How wide is the band gap in Bi2InNbO7? It's 2.7 eV.

For Bi2Ir, the band gap is zero.

Bi2TeO5 is a wide-gap material. Its band gap is around 3.21 eV.

Bismuth manganese trioxide (BiMnO3) is a semiconductor whose band gap is about 0.9 eV.

BaZnBi2 is a metallic conductor, and has no band gap.

CsBiGeS4's band gap is around 2.28 eV.